BaCoSO (Eg = 1.3 eV) is a semiconductor.

What is the forbidden gap of beryllium aluminate? It is 9.0 eV.

How wide is the forbidden gap in LaOCuS? It's 3.1 eV.

Eg(barium metatantalate (BaTa2O6)) = 4.1 eV.

Tellurium(IV) oxide (Eg = 3.8 eV) is a wide-gap material.

Ruthenium(IV) oxide is a metal, with no forbidden gap.

BaZnBO3F is an insulator with a forbidden gap of approximately 5.56 eV.

The forbidden gap of calcium pyroantimonate (Ca2Sb2O7) is 4.02 eV.

What is the forbidden gap of strontium orthoplumbate? It is approximately 1.75 eV.

For K2Fe4O7, the forbidden gap is about 1.44 eV.